InSb₂Se₄Br exhibits a bandgap of 1.35 eV. Another example is KPb₂Br₅, with a bandgap of around 4.12 eV.